The forbidden gap is 0.5 eV for PtAs₂, 0.95 eV for PtS₂, 0 eV for Pt₂SnU₂ and 0 eV for ThPt₂.